For CsSbS₆, the bandgap is approximately 2.25 eV. The bandgap of CuIr₂S₄ is around 0.15 eV. Er₂Ti₂S₂O₅ is a semiconductor. Its bandgap is about 1.94 eV. Mn0.5Cd0.5S has a wider bandgap (2.24 eV) than GdScS₃ (2.1 eV). How wide is the bandgap in NbS₂Cl₂? It's approximately 1.89 eV.